AgTe4Au
Bandgap: 0 eV

CeAuSb2
Bandgap: 0 eV

KPAuSe3
Bandgap: 1.93 eV

Au0.5Pt0.5
Bandgap: 0 eV